Eg(Na₃Sn₂ClF₆) = 3.88 eV. The valence and conduction bands of europium sulfide are separated by 1.65 eV. For Li₂EuGeS₄, Eg = 2.54 eV. Eu(ZnAs)₂ (Eg = 1.12 eV) is a semiconductor.